## LaVO3 (Pnma, in a C-type pattern, by neutron diffraction, on a single crystal)
Lab-measured results
magnetic order: antiferromagnetic

## DyTiSi (P4/nmm, of the Dy moments, at low temperature, for Dy)
Lab-measured results
magnetic order: antiferromagnetic

## CrTe (P63/mmc, NiAs-type hexagonal)
Lab-measured results
magnetic order: ferromagnetic

## La2CoO4 (Cmce)
Lab-measured results
magnetic order: antiferromagnetic